Measured properties

According to lab measurements, C11H6S (P1, 93 K) has a unit cell of 10.47 Å³ per atom.

According to lab measurements, K3Mo2Br9 (P63/m) has a unit cell of a = 7.481 Å, c = 17.568 Å, 30.41 Å³ per atom.

In the laboratory, CeAlGe (I41md, powder) shows a unit cell of a = 4.285 Å, c = 14.702 Å.

According to lab measurements, SrLi0.95As (P63/mmc) has a unit cell of a = 4.493 Å, c = 8.097 Å.

In the laboratory, Dy2S3 (Pnma) shows a unit cell of a = 10.609 Å, b = 3.864 Å, c = 10.429 Å, 21.38 Å³ per atom.

In the laboratory, CeTiTaO6 (Pnma) shows a unit cell of a = 10.97 Å, b = 7.536 Å, c = 5.399 Å.

In the laboratory, LuMnO3 (P63cm, powder, hexagonal, 298 K) shows a unit cell of a = 6.048 Å, c = 11.383 Å.

In the laboratory, Ti0.8999Al0.1001 (P63/mmc) shows a unit cell of a = 2.929 Å, c = 4.675 Å.

According to lab measurements, HoRh6Ge4 (P-6m2) has a unit cell of a = 7.138 Å.

In the laboratory, MnH7C3NO6 (Pna21, 150 K) shows a unit cell of a = 6.857 Å, b = 9.391 Å, c = 10.731 Å, 9.60 Å³ per atom.

According to lab measurements, Sn3N4 (Fd-3m, powder) has a unit cell of a = 9.037 Å.

According to lab measurements, HfMnP (Pnma, orthorhombic TiNiSi-type) has a unit cell of c = 7.47 Å.

In the laboratory, Zn0.07Cd0.93S (P63mc) shows a unit cell of a = 4.113 Å, c = 6.677 Å.

In the laboratory, CHF (P-1, 293 K) shows a unit cell of 10.16 Å³ per atom.

According to lab measurements, Fe2.085Ti0.915O4 (Fd-3m) has a unit cell of a = 8.524 Å.

According to lab measurements, Ga0.61Ni0.46Co0.93 (Pm-3m, 350 K) has a unit cell of a = 2.87 Å.

In the laboratory, Bi0.24Sb1.8S2.96 (Pnma) shows a unit cell of a = 11.27 Å, b = 3.86 Å, c = 11.22 Å.

In the laboratory, FePt3 (Pm-3m, powder) shows a unit cell of a = 3.866 Å.

According to lab measurements, Y1.5La0.5Ni7 (R-3m, 3-layer polytype) has a unit cell of a = 4.988 Å, c = 36.399 Å.

In the laboratory, Fe5B2P (I4/mcm) shows a unit cell of a = 5.482 Å, c = 10.332 Å, 9.70 Å³ per atom.

In the laboratory, Cs3Mo2BrO7 (P63/mmc, 293 K) shows a unit cell of a = 6.399 Å, c = 16.487 Å, 22.49 Å³ per atom.

According to lab measurements, CeNiAl (P-62m) has a unit cell of a = 6.976 Å, c = 4.021 Å.

According to lab measurements, B10H13I (P21/c, 160 K) has a unit cell of 10.57 Å³ per atom.

According to lab measurements, AgSnSe2 (Fm-3m, face-centred cubic rock-salt type, Ag and Sn random on cation sites) has a unit cell of a = 5.675 Å.